Measured properties

- CrSb2 (I4/mcm, powder): Saturation magnetic moment per Cr atom of CuAl2-type CrSb2 in the ferromagnetic state (Cr spins parallel), approximate: value (experimental) 1.2 muB per Cr atom